Band-gap energy
- Cr₃Rh: 0 eV
- chromium orthoniobate (CrNbO₄): 2.39 eV
- chromium(III) bromide: 1.48 eV
- silver(I) chromate (Ag₂CrO₄): 1.8 eV
- erbium orthochromite: 3.28 eV
- CrPS₄ (C2): 2.0 eV
- chromium sulfur bromide (CrSBr): 1.5 eV
- Cr₅Si₃: 0 eV
- trichromium dicarbide: 0 eV
- holmium chromite (HoCrO₃): 3.29 eV